The conduction band of Na2Ga2GeS6 lies 3.29 eV above its valence band.

Another example is gadolinium manganite (GdMnO3), with a forbidden gap of 1.2 eV.